ZnCd4Te5
Bandgap: 1.64 eV

Sr2Ni0.2Zn0.8TeO6
Bandgap: 4.05 eV

Ni3TeO6
Bandgap: 2.6 eV

CuTeCl
Bandgap: 1.4 eV

CdTeO3
Bandgap: 3.9 eV

BiCuTeO
Bandgap: 0.4 eV